Some typical values of the band gap are 1.92 eV for Ba2As2S4.8Se0.2, 4.1 eV for BaSiN2, 1.43 eV for Ba4SiSb2Se11, 0 eV for BaSn3, 1.42 eV for Ag2BaSnSe4, 3.65 eV for BaSn(PO4)2, 3.8 eV for barium sulfide (BaS), 4.6 eV for barium yttrium tantalate (Ba2YTaO6), 0.59 eV for Ba2Mn2Sb2O and 2.62 eV for BaIn2Se4.